Band gap
- CeClO: 3.05 eV
- CeNiIn₄: 0 eV